Energy gap
- lithium tungsten oxide (Li₂WO₄): 4.1 eV
- Bi2Mo0.94W0.06O6: 2.56 eV
- CsIn0.33W1.67O6: 3.5 eV
- Pr₃WO₆Cl₃: 3.34 eV
- magnesium wolframate (MgWO₄): 4.06 eV
- Mo0.91W0.09Te2: 0.98 eV